Band gap
- SmTaO₄: 3.68 eV
- SrTa₂O₆ (orthorhombic): 4.4 eV
- K₃Ta₂S₁₁: 2.21 eV
- Ta₂AlC: 0 eV
- TaON (P21/c): 2.4 eV
- Ta₂Se: 0 eV
- SrBi₂Ta₂O₉: 4.0 eV
- Ta: 0 eV
- CuTa₂O₆: 2.4 eV
- LaTa₃O₉: 3.87 eV